Table 9. Band gap of some solids
Material	E_g (eV)
CeSF	2.08
LaOCuS	3.1
Cu2ZnGeS4 (orthorhombic)	2.1
Na3VS4	2.1
Dy3GaS6	2.8
TaS3	0.14
Cu2Tl2SnS4	1.4
KBi3S5	1.26
Na0.75Cu0.25In5S8	1.85
LiGaSiS4	4.11